Measured properties

compound	value (experimental) [Cr atoms per four 4c sites]
SiB2Mo5 (I4/mcm, powder): Site preference of Cr in Mo5SiB2 with one Mo in five nominally replaced (Mo4CrSiB2): number of Cr atoms on the four 4c metal sites of the conventional cell, the rest being Mo, with the 16l site held fully Mo	3.228